Laboratory data

formula, source, value [1e-8 Ohm m]
"K (Im-3m, 303 K): Electrical resistivity of solid potassium at 303 K under a hydrostatic pressure of 0.196 GPa, down from 7.600e-8 Ohm m at zero pressure", experimental, 5.495
"Rb (Im-3m, 273.15 K): Resistivity of solid bcc Rb at 273.15 K under 0.098 GPa of hydrostatic pressure (uniform compression, not biaxial strain); compression lowers it from 12.71e-8 Ohm m at zero pressure in the same run", experimental, 10.6
"Rb (Im-3m, 303 K): Resistivity of solid bcc Rb at 303 K under 0.98 GPa of hydrostatic pressure (uniform compression, not biaxial strain); compression lowers it from 13.28e-8 Ohm m at zero pressure", experimental, 4.43
"Na (Im-3m, 333 K): Electrical resistivity of bcc sodium at 333 K under a hydrostatic pressure of 0.098 GPa, down from 5.689e-8 Ohm m at zero pressure", experimental, 5.277